| Crystal | Band gap (eV) |
|---|---|
| LaY | 0 |
| LaPdBi | 0.05 |